Table 2. Band gap of some solids
Material	E_g (eV)
tungsten(VI) dichloride dioxide	2.8
CsPbBr2Cl	2.57
tritellurium dichloride	1.52
Cs2SnCl4.25Br1.75	3.77
Cs2WO1.3Cl4.7	1.35
La3Se4Cl	1.75